compound & method & value [degree] \\
\hline
Ba2BiSbO6 (Fm-3m, powder, 295 K): Rhombohedral angle of the primitive cell of Ba2BiSbO6 in its R-3 phase at room temperature (cell edge 6.0351 A); the angle is exactly 60 degrees in cubic Fm-3m, so the excess over 60 is the rhombohedral distortion & experiment & 60.202 \\